For GdNbO4, the band gap is around 4.93 eV. Consider BiSnSbO6, which has a band gap of 2.83 eV. Ba2MnO2Ag1.86Se2 ($E_g$ = 1.18 eV) is a semiconductor. It takes 3.66 eV to lift an electron across the band gap of Sr2ZnO2Cl2. Ga2O3 (β) has a 4.85 eV band gap. Zn0.24Ga0.76N0.76O0.24 possesses a band gap of about 2.78 eV. GeO2 (rutile)'s band gap is 4.68 eV. Mn(SbO2)2's band gap is 2.65 eV. For Sr2MgSi2O7, $E_g$ = 7.0 eV. Another example is Bi2Ti2O7, with a band gap of about 3.0 eV.